NiAl2O4
Bandgap: 3.34 eV

GdBi2ClO4
Bandgap: 2.34 eV

Na2W4O13
Bandgap: 3.1 eV

CuNbO3 (monoclinic)
Bandgap: 2.0 eV